Yttrium orthotantalate (YTaO4) has a 5.1 eV bandgap.

CsIn0.33W1.67O6 exhibits a bandgap of 3.5 eV.